The energy gap of InAs0.4Sb0.6 (0.1 eV) is narrower than that of CdIn2Se2S2 (1.95 eV). How wide is the energy gap in CuIn2Se3.5? It's approximately 1.22 eV. With an energy gap of 1.2 eV, InCuSeS is a semiconductor. Ga0.85In0.15Se is characterized by an energy gap of 1.89 eV. For HgGaInS4, E_g = 2.41 eV.